The band gap of nickel monoboride (NiB) is 0 eV, as it is metallic. LuB2Ru3 has a band gap of 0 eV. It is a metal. The band gap of dicobalt boride (Co2B) is 0 eV, as it is metallic. What is the band gap of LaPtBN? It has none, as it is a metal.